Laboratory data

According to lab measurements, TbZrSb (I4/mmm, powder) has a unit cell of c = 16.38 Å.
In the laboratory, Ni0.54Cu0.46 (Fm-3m, film) shows a unit cell of a = 3.56 Å.
In the laboratory, SnS0.1Se0.9 (Pnma, orthorhombic layered, Pnma setting) shows a unit cell of a = 11.492 Å, b = 4.151 Å, c = 4.433 Å.
According to lab measurements, AlN (P63mc, film) has a unit cell of a = 3.112 Å, c = 4.978 Å.
According to lab measurements, CrFeO3 (R-3c, 300 K) has a unit cell of a = 5 Å, c = 13.607 Å.
In the laboratory, KFeO2 (Pbca) shows a unit cell of a = 5.577 Å, b = 11.227 Å, c = 15.89 Å, 15.55 Å³ per atom.
In the laboratory, Nb0.80Pb0.20 (Im-3m, film) shows a unit cell of a = 3.346 Å.
According to lab measurements, KBi2 (Fd-3m, powder) has a unit cell of a = 9.501 Å.
According to lab measurements, Ca1.99Mg0.01SiO4 (P21/c) has a unit cell of a = 5.508 Å, b = 6.755 Å.
In the laboratory, Li2CoS2O8 (Pbca, 298 K) shows a unit cell of a = 9.102 Å, b = 13.712 Å, c = 9.207 Å, 11.05 Å³ per atom.
In the laboratory, NbSnNi2 (Fm-3m) shows a unit cell of a = 6.157 Å.
According to lab measurements, Cs2NaBiF6 (Fm-3m) has a unit cell of a = 9.19 Å, 19.40 Å³ per atom.